CaMnO3
Band-gap energy: 1.55 eV

MnAs3H4S6N
Band-gap energy: 2.08 eV